Gd3Fe5O12 (Ia-3d, elastic) by measurement -> Debye temperature 491 K
PdTe2 (P-3m1, trigonal CdI2 type, calorimetric) by measurement -> Debye temperature 202 K
BaZrO3 (Pm-3m, elastic) by measurement -> Debye temperature 544 K
Rb2Pd3Se4 (Fddd, orthorhombic Fddd, layered kagome, calorimetric) by measurement -> Debye temperature 143 K